LaHfO₂N has a 3.35 eV energy gap.

HfS1.2Se0.8 possesses an energy gap of approximately 1.66 eV.

Ba4Hf1.056Zr2.944S12 exhibits an energy gap of 1.88 eV.

What is the energy gap of HfSe₂? It is approximately 1.13 eV.

The energy gap of HfMo₂ is 0 eV, as it is metallic.

HfGe has no energy gap: it is a metal.